Band gap
- NdSF: 2.6 eV
- NdO: 0 eV
- Nd2Se3: 1.6 eV
- B4NdRh4: 0 eV
- Nd2Hf2O7: 5.0 eV
- Nd4InSbS9: 2.12 eV